RuSbTe
Band gap: 0.5 eV

Ru
Band gap: 0 eV

CeRu₃B₂
Band gap: 0 eV

LaRu₃Si₂
Band gap: 0 eV

RuS1.90
Band gap: 1.25 eV

LuRuB₂
Band gap: 0 eV

EuRu₄Sb₁₂
Band gap: 0 eV

Ru₂Si₃ (orthorhombic)
Band gap: 1.08 eV

CeRuSiH
Band gap: 0 eV

RuW
Band gap: 0 eV